MnCN₂ is known to have a bandgap of about 3.4 eV. The valence and conduction bands of C₂₈H₂₀F₄N₆ are separated by 0.81 eV. The valence and conduction bands of Ca₅Bi₂(NH)₂ are separated by around 0.94 eV. LiSi₂N₃ is characterized by a bandgap of 6.4 eV. The bandgap of LaWN₃ is 1.2 eV. How wide is the bandgap in Y₃Si₅N₉O? It's 4.0 eV.